Band gap
- Ti0.96Cu0.04O2: 3.06 eV
- copper indium disulfide: 1.53 eV
- CuLa3GeS7: 2.57 eV
- NaCu2O2: 2.25 eV
- copper cobalt sulfide: 0 eV
- CuSnCrS4: 0.9 eV